The bandgap is 2.65 eV for CsPbBr1.2Cl1.8, 5.35 eV for LaOBr, 1.9 eV for CsSn0.66Ge0.34Br3, 0.22 eV for BiBr, 3.78 eV for Rb2ZrCl4Br2 and 2.2 eV for Cs2TeBr6.